Energy gap
- Mg2GeSe4: 2.02 eV
- LaMg: 0 eV
- Cd0.45Mg0.55Se: 2.82 eV
- Mg3(VO4)2: 3.85 eV